NaK₃Sn₃Se₈ is a semiconductor with an energy gap of around 2.2 eV. Pb₂Se₂O₇ has an energy gap of 3.49 eV. Cu₂BaGeSe₄ is known to have an energy gap of approximately 1.88 eV. Ga0.4In1.6Se3 has a 2.04 eV energy gap.